With a band gap of 2.91 eV, Ba4Ge3S9Cl2 is a semiconductor. Gd2CCl2 is a narrow-gap material with a band gap of approximately 0.39 eV. It takes 3.4 eV to lift an electron across the band gap of Sb4Cl2O5. How wide is the band gap in Nb3Se5Cl7? It's 1.49 eV. The conduction band of copper monochloride (CuCl) lies about 3.4 eV above its valence band. The accepted value for the band gap of cesium hexachlorostannate (Cs2SnCl6) is 3.9 eV.